Y2SiO5 is an insulator with a forbidden gap of 6.69 eV. What is the forbidden gap of YRh4B4? It has none, as it is a metal. With a forbidden gap of approximately 4.4 eV, YNbO4 is a wide-gap material. B4Ru4Y is a metal, with no forbidden gap.